PbSb2S4 is a semiconductor with a bandgap of 1.13 eV.

What is the bandgap of Sr3.00N0.92O0.060Sb1.00? It is around 1.15 eV.